Ag2GeS3 is a semiconductor whose bandgap is 1.98 eV. What is the bandgap of Cu6PS5Cl? It is around 2.22 eV. Cu0.645Ga0.615Ge0.38S2 is characterized by a bandgap of about 2.28 eV. PbGa2S4 is known to have a bandgap of 2.38 eV. For InGaS3, $E_g$ = 2.73 eV. Consider KSrPS4, which has a bandgap of 3.92 eV.